With a band gap of around 2.0 eV, Pb₇S₂Br₁₀ is a semiconductor. CsSnCl0.3Br2.7 possesses a band gap of 1.87 eV.